Bandgap
- Cs₃Bi₂Cl₉: 3.28 eV
- Bi₃In₅: 0 eV